Table 7. Bandgap of some solids
Material	$E_g$ (eV)
Nb₅OPt₃	0
PuS	0.24
PuGa₃	0
PuRu₂	0
Pu₃S₄	0.5
Rb₃Ta₂AsS₁₁	2.21